Ga2.5As1.5Se1.5 is characterized by a gap of approximately 1.6 eV.

Ga3Zr5 is a metallic conductor, and has no gap.

E_g(Ga0.25Al0.75As) = 2.0 eV.

Consider Ga2Se1.2Te1.8, which has a gap of 1.3 eV.